K2BaP2S6's energy gap is around 4.1 eV.

Another example is K2Sn2S5, with an energy gap of around 2.36 eV.